AsP possesses a band gap of around 0.23 eV.

SrNi₅As₃ is a metallic conductor, and has no band gap.